NdCuTeO is a semiconductor. Its energy gap is about 2.26 eV. ScNbO4 exhibits an energy gap of around 4.8 eV.